| Compound | Band gap (eV) |
|---|---|
| (K₃I)SmB₁₂(GaS₄)₃ | 2.35 |
| RbMoO₃(IO₃) | 3.1 |
| Rb2SnBr5.5I0.5 | 2.29 |
| Cs₂PtI₆ | 1.3 |
| BiOIO₃ | 3.2 |
| AsI₃ | 2.08 |